Values from experiment

composition, source, unit cell
"C5H8Li2NO5 (P-1, 295 K)", lab-measured, 9.04 Å³ per atom
Fe2.77Al0.12O4 (Fd-3m), lab-measured, a = 8.384 Å